Zr₃N₄ (I-43d) is a semiconductor. Its band gap is 1.6 eV. For zirconium silicon sulfide (ZrSiS), the band gap is zero. How wide is the band gap in zirconium pentatelluride (ZrTe₅)? It's approximately 0.07 eV. Zirconium monoarsenide has no band gap: it is a metal. With a band gap of 1.46 eV, ZrSSe is a semiconductor. Zr₅Sb₃ is metallic, so its band gap is 0 eV. How wide is the band gap in Li0.02Mg0.99Zr0.99N2? It's about 2.0 eV. Re₂Zr is a metal ($E_g$ = 0 eV). The band gap of ZrGeTe is 0 eV, as it is metallic. NiZr₂ has no band gap: it is a metal.